E_g(Mg2Ge0.6Si0.4) = 0.75 eV. Ge38Sb8I8's energy gap is 1.16 eV. Ga4Pb4GeS12 has a wider energy gap (2.35 eV) than Ge0.8Si0.2 (0.86 eV). K2EuGeSe5 possesses an energy gap of approximately 1.84 eV. Ba4Ge3S9Cl2 exhibits an energy gap of 2.91 eV. Nd4(GeS4)3 (E_g = 2.62 eV) is a semiconductor. SrPtGe3 is a metal, with no energy gap. GeS (E_g = 1.65 eV) is a semiconductor. MoGe2 is a metallic conductor, and has no energy gap.